Measured properties

- TaCo2 (Fd-3m, polycrystal, 1373 K): Approximate solubility limit of Re in cubic C15 TaCo2 at 1100 °C, in at.% of all atoms; more Re turns it into the hexagonal C36 Laves phase. The boundary was drawn between single-phase alloys with about 29 at.% Ta (C15 at 2.7 and C36 at 4.7 at.% Re); the site Re takes was not determined: value (measured) 3.8 at.% Re